AgGa0.5In0.5Se2 is a semiconductor with a band gap of around 1.4 eV. It takes around 0.31 eV to lift an electron across the band gap of PbTe0.6Se0.35S0.05. Consider Ag8SnSe6, which has a band gap of around 0.82 eV. For TlInGe2Se6, the band gap is approximately 2.38 eV. Pb2V3Se5O18 has a band gap of 3.14 eV. Cadmium phosphorus triselenide is a semiconductor. Its band gap is 2.28 eV.